| Crystal | Forbidden gap (eV) |
|---|---|
| PbGa₂S₄ | 2.38 |
| Ag₂PbGeS₄ | 1.68 |
| Pb0.67La0.22TiO3 | 3.26 |
| CsPbPSe₄ | 2.08 |